Cs₃Sb exhibits a band gap of approximately 1.6 eV.

CsCuPSe₃ has a 2.44 eV band gap.

With a band gap of 2.5 eV, CsTl0.84Cl3 is a semiconductor.

Cs₂BiAgCl₆'s band gap is about 2.77 eV.